compound, source, unit cell
DyHO (Fm-3m), lab-measured, a = 5.31 Å
Ba4LaGe3SbSe13 (P21/c), lab-measured, 29.4 Å³ per atom
"AsC18F15 (P-1, 173 K)", lab-measured, 13.0 Å³ per atom
"C8H8O4 (P21/c, 120 K)", lab-measured, "a = 3.98 Å, b = 16.1 Å, c = 11.52 Å"
"C8H10MnO12 (P-1, 298 K)", lab-measured, 9.8 Å³ per atom
"C4H3BrN2 (P21/c, 193 K)", lab-measured, a = 6.14 Å
"TmMgGaO4 (R-3m, powder, YbFe2O4-type, Mg/Ga randomly mixed, hexagonal setting, 300 K)", lab-measured, "a = 3.42 Å, c = 25.12 Å"
"Gd2InCu2 (P4/mbm, polycrystal)", lab-measured, "a = 7.52 Å, c = 3.81 Å"
BiSCl0.65I0.35 (Pnma), lab-measured, "a = 8.21 Å, b = 4.06 Å, c = 9.92 Å"
Ge2Sb2Te5 (P-3m1), lab-measured, "a = 4.22 Å, c = 17 Å"
"H11PtC6SN3ClO3F3 (P21/c, 100 K)", lab-measured, 11.5 Å³ per atom
AgBiSe2 (P-3m1), lab-measured, "a = 4.18 Å, c = 19.67 Å, 24.8 Å³ per atom"